MnZn3 (Pm-3m, in ferromagnetic planes that alternate along c, by neutron diffraction) | experimental | magnetic order antiferromagnetic
HoIr2 (Fd-3m, of the Ho moments, by neutron diffraction, for Ho) | experimental | magnetic order ferromagnetic
EuCoGe3 (I4mm, of the Eu moments, by susceptibility, heat capacity and resistivity, on a single crystal, at low temperature, for Eu) | experimental | magnetic order antiferromagnetic
Gd(SiNi)2 (I4/mmm, of the Gd moments, with k = (0.207, 0, 0.903), by neutron diffraction, at low temperature, for Gd) | experimental | magnetic order antiferromagnetic